Zn₃(PS₄)₂ has a 3.3 eV bandgap.

What is the bandgap of trithorium tetraphosphide (Th₃P₄)? It is 0.43 eV.

$E_g$(CeRu₄P₁₂) = 0.08 eV.

Mo₈P₅ is a metal ($E_g$ = 0 eV).

How wide is the bandgap in Eu(CdP)₂? It's approximately 1.23 eV.

YRu₄P₁₂ is a metal, with no bandgap.

BaSn(PO₄)₂ is a wide-gap material. Its bandgap is around 3.65 eV.

Consider rhodium diphosphide (RhP₂), which has a bandgap of approximately 1.0 eV.

For plutonium phosphide (PuP), the bandgap is zero.

The valence and conduction bands of yttrium(III) phosphide (YP) are separated by 1.0 eV.